How wide is the band gap in Dy4GaSbS9? It's 2.58 eV.

Take the band gap of AgAl0.2Ga0.8O2 to be approximately 2.31 eV.